Consider GGG (Gd3Ga5O12), which has a gap of 5.7 eV.

The accepted value for the gap of KGd(WO4)2 is about 4.3 eV.

Gd2SnSe5 is characterized by a gap of about 1.7 eV.

Gd2CCl2 exhibits a gap of 0.39 eV.

For Cu3GdS3, the gap is about 1.62 eV.

How wide is the gap in GdBrH2? It's about 2.66 eV.